Laboratory data

Cd(GaS2)2 (I-4): Zero-pressure slope dω/dP of the highest E(TO) Raman mode (361 cm-1) under hydrostatic pressure (positive: frequency rises on compression) by measurement -> value 4.6 cm-1/GPa
La2Zr2O7 (Fd-3m, powder): Pressure slope of the weak Raman mode at 311.8 cm-1 (assigned F2g) below about 5 GPa at room temperature; positive means the frequency rises with pressure; uncertainty 0.09 by measurement -> value 3 cm-1/GPa
MgCO3 (R-3c, polycrystal, 300 K): Pressure slope of the Raman-active carbonate in-plane bend (nu4, Eg, 735 cm-1 at zero pressure) of magnesite under quasi-hydrostatic compression, not biaxial strain, in runs to 34 GPa; positive means the frequency rises with pressure (uncertainty 0.2) by measurement -> value 1.5 cm-1/GPa
CaCrO4 (I41/amd, powder, 295 K): Mean slope with hydrostatic pressure of the Raman frequency of the antisymmetric Cr-O stretching mode (nu3) of zircon-type CaCrO4, from 0 to 4.3 GPa at room temperature (positive means the frequency rises) by measurement -> value 5.22 cm-1/GPa
GdCrO3 (Pnma, powder, orthorhombic perovskite, 300 K): Ag(4) octahedral rotation mode by measurement -> value 1.93 cm-1/GPa
Sb2S3 (Pnma, powder, orthorhombic Pnma, 300 K): Ag(4), linear coefficient below 5 GPa by measurement -> value -0.9 cm-1/GPa
ScVO4 (I41/amd, powder): Pressure coefficient dω/dP of the ν2(B2g) VO4 bending Raman mode (263.2 cm-1 at ambient pressure) of zircon-type ScVO4, hydrostatic compression to about 8 GPa; negative means the mode softens with pressure by measurement -> value -1.15 cm-1/GPa
Zn0.965Fe0.035Se (F-43m, zinc-blende, 298 K): TO, linear term at zero pressure by measurement -> value 5.43 cm-1/GPa
Sb (R-3m, 300 K): Linear (zero-pressure) coefficient dω/dP of the A1g Raman mode (149.8 cm-1) under hydrostatic pressure, from a linear plus cubic fit up to about 8 GPa; negative means softening by measurement -> value -1.8 cm-1/GPa
HfSiO4 (I41/amd, powder, 295 K): Pressure derivative dν/dP of the hafnon Eg external Raman mode at 351.3 cm-1, linear fit below 20.6 GPa at room temperature; positive means the mode stiffens on compression (no pressure medium, so not strictly hydrostatic) by measurement -> value 2.7 cm-1/GPa
AlN (P63mc, wurtzite): E2(high), hydrostatic pressure by measurement -> value 5.4 cm-1/GPa
HgCr2S4 (Fd-3m, cubic normal spinel, 300 K): T1u IR phonon mode (2), second-highest TO mode, initial linear coefficient by measurement -> value 3.8 cm-1/GPa
HgCr2S4 (Fd-3m, cubic normal spinel, 300 K): T1u infrared mode (2), second-highest TO mode by measurement -> value 3.8 cm-1/GPa
TiO2 (P42/mnm, doped, rutile, 10 K): O-H stretch of interstitial H+, uniaxial stress tensor component parallel to the O-H bond by measurement -> value -65 cm-1/GPa
In2Se3 (R3m, powder, 295 K): Linear hydrostatic pressure coefficient dω/dP (positive = stiffens) of the A1 Raman mode at 182.3 cm-1 in R3m α-In2Se3, up to about 0.9 GPa at room temperature by measurement -> value 6.36 cm-1/GPa
CaCrO4 (I41/amd, powder, 295 K): Mean slope with hydrostatic pressure of the Raman frequency of the symmetric Cr-O stretching mode (nu1) of zircon-type CaCrO4, from 0 to 4.3 GPa at room temperature (positive means the frequency rises) by measurement -> value 5.29 cm-1/GPa